The energy gap is 0 eV for PdSbTe, 3.6 eV for sodium antimonate (NaSbO3), 4.01 eV for K2SbF2Cl3 and 0.1 eV for ErNi0.96Sb.